Band gap
- ScV0.6P0.4O4: 3.2 eV
- Si4P4Ru: 1.9 eV